HgMg2 is metallic, so its band gap is 0 eV. Cu2HgSnS4 is characterized by a band gap of around 0.9 eV. The band gap of Cu2HgSnSe4 is about 0.17 eV. The conduction band of K2Hg3Sn2S8 lies around 2.4 eV above its valence band.